Band gap
- PtBiSe: 0 eV
- Bi3Ni: 0 eV
- Bi2Mo2O9: 3.1 eV
- GdBi2ClO4: 2.34 eV
- Cs2KBiCl6: 3.35 eV
- TmV2BiO8: 2.61 eV